Table 4. Gap of some solids
Material	E_g (eV)
Pb14As6S23	1.38
ScCuS2	2.05